| Crystal | $E_g$ (eV) |
|---|---|
| Pb0.8Sn0.2Te | 0.2 |
| Li2GeTeO6 | 4.65 |
| CsZnHoTe3 | 2.12 |
| dicerium tritelluride (Ce2Te3) | 1.2 |
| rubidium telluride | 3.3 |
| UAsTe | 0 |